| Compound | Gap (eV) |
|---|---|
| iodine | 1.3 |
| silver bismuth tetraiodide | 1.72 |